Table 3. Energy gap of some solids
Material	$E_g$ (eV)
MgGeO3	5.68
Mg3Sb1.5Bi0.5	0.28